Take the band gap of zinc metatitanate to be around 3.1 eV. Zinc(II) fluoride is an insulator whose band gap is 7.0 eV. The accepted value for the band gap of zinc germanium phosphide (ZnGeP2) is 2.2 eV. CeZn is a metallic conductor, and has no band gap. E_g(Zn0.12Mn0.88Ga2Se4) = 2.65 eV. Li2ZnSnS4 is a semiconductor. Its band gap is around 2.87 eV. What is the band gap of SrZnSnS4? It is approximately 2.83 eV. Take the band gap of Zn2In2S5 to be 2.62 eV. Cd0.877Zn0.123Te is a semiconductor. Its band gap is about 1.58 eV. ZnGaTe2 is characterized by a band gap of around 1.2 eV.